The bandgap is 3.9 eV for CuSeO3, 2.06 eV for La2CuSbS5, 0 eV for CuFe2Ge2, 0.89 eV for In2Cu0.9AgTe4, 0 eV for SnCu5, 2.3 eV for CuWO4, 1.9 eV for CuRhO2, 3.9 eV for ScCuCa0.03O2, 1.44 eV for CuGaSe0.75Te1.25 and 1.3 eV for CuNbN2.